For Mo₆Te₆I₂, the band gap is zero.

Cs₂PbI₂Cl₂ exhibits a band gap of 3.04 eV.

Cs₅Cu₃Cl₆I₂ exhibits a band gap of 3.74 eV.

The accepted value for the band gap of La₃Ge₂S₈I is 3.1 eV.

The band gap of C₂₂H₁₈NPCuI is 2.3 eV.

The accepted value for the band gap of bismuth sulfoiodide is around 1.63 eV.

The band gap is 1.52 eV in Cs2SnI3.18Br2.82, against 1.2 eV in rhodium(III) iodide (RhI₃).

The conduction band of BaBrI lies approximately 5.58 eV above its valence band.

Iron(III) iodate is known to have a band gap of 2.1 eV.